| Crystal | Bandgap (eV) |
|---|---|
| NaRhO2 | 1.8 |
| ScPO4 | 7.2 |